Table 2. Band gap of some solids
Material	E_g (eV)
Ce₂Ni₃Si₅	0
Li₂In₂SiS₆	3.61
Fe₂SiS₄	1.54
NbReSi	0